The forbidden gap is 1.82 eV for TiSnO₃, 0.22 eV for MgTi(NiSb)₂, 0 eV for TiTe₂ and 0.31 eV for Dy₄Ti(SeO)₄.